E_g(AgIn(WO4)2) = 3.12 eV.

KZn2BO3Cl2 is characterized by a band gap of approximately 6.39 eV.

Consider Bi2O2(BO2(OH)), which has a band gap of 2.85 eV.

The band gap in calcium manganese oxide amounts to 1.55 eV.